GdMnO3
Forbidden gap: 1.2 eV

Y2GdSbO7
Forbidden gap: 2.44 eV